The gap is 3.4 eV for chromium(III) oxide and 5.06 eV for Na₃C₃N₃O₃.